arsenic(II) sulfide (As4S4)
Band gap: 2.5 eV

Ga2Sn2S5
Band gap: 2.14 eV

V0.3333TiS2
Band gap: 0 eV

germanium disulphide
Band gap: 3.4 eV

Rb2Hg3Sn2S8
Band gap: 2.4 eV

SrTmCuS3
Band gap: 2.57 eV

sodium tetrathiostannate (Na4SnS4)
Band gap: 3.25 eV

Ba3S(GeOS3)
Band gap: 3.63 eV

barium aluminum sulfide
Band gap: 4.1 eV

CsCdAuS2
Band gap: 3.06 eV